The energy gap of Cu0.2Ag0.8InTe2 is about 0.93 eV.

Cu₂Sb has an energy gap of 0 eV. It is a metal.

The valence and conduction bands of EuCu₂SnSe₄ are separated by 1.55 eV.

Take the energy gap of CuAlCl₄ to be about 4.39 eV.

What is the energy gap of CuNb₂O₆? It is 1.9 eV.

CuInS0.8Se1.2 is known to have an energy gap of 1.09 eV.